CuAlS2 has a 3.5 eV band gap.

TaAl has no band gap: it is a metal.

CuAl has no band gap: it is a metal.

CeAl4Ni has no band gap: it is a metal.